KB3P2S10 exhibits an energy gap of 3.49 eV. For MnP, the energy gap is zero. LiMgP exhibits an energy gap of 2.43 eV. GaP0.2As0.8 has a wider energy gap (1.65 eV) than Mg3P2 (1.6 eV). Mg2PN3 is characterized by an energy gap of approximately 5.0 eV.